Bandgap
- Gd2FeSbO7: 2.15 eV
- BaZr0.92Fe0.08O3: 3.2 eV
- FeGe2: 0 eV
- FeSb2Te: 0.27 eV
- CaFeSeO (Pnma): 1.83 eV
- YFeO3: 2.6 eV
- GeFe2O4: 2.3 eV
- YFe4P12: 0 eV
- BaZr0.96Fe0.04O3: 3.4 eV
- Ba3Fe2O5Cu2S2: 1.03 eV